For Bi2TeO5, Eg = 3.21 eV. BaIn2O4 is known to have a gap of 2.8 eV. Another example is ThSeO, with a gap of 1.65 eV. BiMn2O5 is a semiconductor with a gap of about 1.2 eV.